The band gap is 0 eV for CeRhSi3, 0 eV for LuPd2Si2, 0 eV for CaPtSi3, 2.4 eV for SiSe2, 0 eV for LaSi5 and 2.0 eV for SiB3.